How wide is the energy gap in Pb3Sb8S15? It's approximately 1.6 eV. Lead selenite (PbSeO3) has an energy gap of 3.17 eV. PbSbO2I has an energy gap of 2.48 eV. What is the energy gap of Pb0.94Ge0.06Se? It is approximately 0.28 eV.